| formula | unit cell, measured |
|---|---|
| MnNbGe (P-62m) | a = 6.54 Å, c = 3.631 Å, 14.94 Å³ per atom |
| C6H4ClN (P21/c, 100 K) | 11.32 Å³ per atom |
| Co3In2S2 (R-3m, powder) | a = 5.317 Å, c = 13.656 Å |
| VNbTaTi (Im-3m) | a = 3.234 Å |